Measured properties

compound, source, value [degrees]
"BiI (C2/m, 310 K): Monoclinic angle of beta-Bi4I4 (C2/m, one layer per cell) at 310 K; up from 92.93 deg in alpha-Bi4I4 (C2/m, two layers per cell) at 300 K", measured, 107.96
"LaNbO4 (C2/c): Monoclinic angle of the body-centred I2/a cell, taken as the acute angle, at 1.55 GPa hydrostatic pressure; it is 85.917 degrees at room pressure, so pressure moves it further from 90 degrees", measured, 85.54
"LaScO3 (Pnma, powder, 295 K): ScO6 octahedral tilt angle, (180° - mean Sc-O-Sc angle)/2, of unsubstituted LaScO3 (x = 0 of La1-xYxScO3); the tilt rises as Y replaces La", measured, 15.5
"CaTiO3 (Pnma, polycrystal, 295 K): Ti-O1-Ti bond angle (apical oxygen, along the long axis) at room temperature with 20% of Ca replaced by Sr; it is 157.75 degrees in undoped CaTiO3, so Sr lessens the octahedral tilt", measured, 160.32
"MnAu2 (I4/mmm, polycrystal): Turn angle of the spin spiral between neighbouring Mn layers at low temperature under 10 kbar of hydrostatic pressure, down from 45.8 degrees at ambient pressure", measured, 38
"Y2Si2O7 (C2/m): Monoclinic cell angle of Y2Si2O7 in the zeta form (P21/m, two formula units per cell) instead of the C2/m beta form; the absolute value in the P21/m cell, not a difference", measured, 108.63
"La(MnGe)2 (I4/mmm, powder, 28 K): Angle between each Mn moment and the c axis (cone semi-angle; 0 would be a collinear ferromagnet) in the conical state of LaMn2Ge2 at 28 K", measured, 59.1